Fe2Ge2Yb has a band gap of 0 eV. It is a metal.

PrFe4As12 has a band gap of 0 eV. It is a metal.

K2FeGe3Se8 is a semiconductor. Its band gap is 1.95 eV.

FeS is a narrow-gap material whose band gap is about 0.1 eV.

Fe3Th7 is metallic, so its band gap is 0 eV.

Fe0.17ZrSe2 has a 0.43 eV band gap.

What is the band gap of Sm(FeGe)2? It has none, as it is a metal.

LiFeP2O7's band gap is 2.58 eV.

Ca2FeClO3 (E_g = 2.19 eV) is a semiconductor.

K2SbF2Cl3 exhibits a band gap of about 4.01 eV.